formula, source, value [% of the average rotation angle]
"KMnF3 (I4/mcm): Approximate rms width of the spatial distribution of the MnF6 octahedral rotation angle in the tetragonal phase when 2% of the K is replaced by Rb (x = 0.02), as a percentage of the average rotation angle", measured, 7.5